The energy gap in Ga2Se1.2Te1.8 amounts to about 1.3 eV.

CuSeTe is metallic, so its energy gap is 0 eV.